For NiCo2S4, the forbidden gap is zero. CoAs is a metal (Eg = 0 eV). Li2CoSnS4 exhibits a forbidden gap of 2.42 eV. Co is metallic, so its forbidden gap is 0 eV. Another example is CoSb2, with a forbidden gap of about 0.17 eV. YCoC has no forbidden gap: it is a metal. UCo2Zn20 is a metallic conductor, and has no forbidden gap. The forbidden gap of CoTe2 is 0 eV, as it is metallic. The forbidden gap of BaCo2Al9 is 0 eV, as it is metallic. CoSn has a forbidden gap of 0 eV. It is a metal.